Table 1. Bandgap of some solids
Material	$E_g$ (eV)
PdSb₂	0
PdSbSe	0
InPd	0
Li₂PdO₃	2.29
PdTl₂	0
PdS₂	0.7